Values from experiment

As measured, Al2SiO4.58F1.42H0.58 (Pnma) is found to have an elastic constant C22 of 289.6 GPa.
As measured, Al2Si(O2F)2 (Pnma) is found to have an elastic constant C22 of 292.3 GPa.
Ga2O3 (C2/m) was studied experimentally, and its elastic constant C22 equals 343.9 GPa.
As measured, SmScO3 (Pnma) is found to have an elastic constant C22 of 266.1 GPa.
CuGeO3 (Pmma) was studied experimentally, and its elastic constant C22 equals 332 GPa.
BeAl2O4 (Pnma) was studied experimentally, and its elastic constant C22 equals 465.8 GPa.
As measured, As2S3 (P21/c) is found to have an elastic constant C22 of 27.1 GPa.